Another example is trilithium phosphate (Li₃PO₄), with a band gap of 8.0 eV. The valence and conduction bands of Li₃SrMnN₃ are separated by 1.11 eV. Lithia (Li₂O) is an insulator. Its band gap is approximately 8.0 eV. Li₂MnO₃ is known to have a band gap of 2.17 eV. Li₂TiTeO₆ is a wide-gap material with a band gap of approximately 3.67 eV. C₆Li is a metal, with no band gap. $E_g$(trilithium nitride (Li₃N)) = 2.2 eV. Li₂CdSiS₄ is known to have a band gap of 3.76 eV. Lithium thiogermanate (Li₄GeS₄) has a 4.13 eV band gap. For lanthanum tristannide, the band gap is zero.